Reported measurements

compound & method & value [A^3/K] \\
\hline
NaAlSi3O8 (P-1, powder): slope of the unit-cell volume (C-1 cell, four formula units) with temperature, 22 to 892 degC & experiment & 0.020375 \\